RbPbCO3F is a wide-gap material. Its band gap is about 4.1 eV. With a band gap of 10.59 eV, BaF2 is an insulator. The band gap of PbClF (5.2 eV) is narrower than that of LiBaF3 (9.8 eV). The conduction band of LiF lies 13.7 eV above its valence band. Sn3PO4F3 is a wide-gap material whose band gap is about 4.31 eV. PbSnF4 is a wide-gap material whose band gap is around 3.5 eV. With a band gap of about 4.08 eV, BaSrInO3F is a wide-gap material. TiOF2 exhibits a band gap of about 2.97 eV. Another example is LiYF4, with a band gap of 10.3 eV.